The conduction band of NaScTe2 lies 1.2 eV above its valence band.

BaScCuS3 possesses a band gap of 2.06 eV.